Measured properties

formula, source, unit cell
PrNiGe2 (Cmcm), measured, "a = 4.235 Å, b = 16.8 Å, c = 4.212 Å"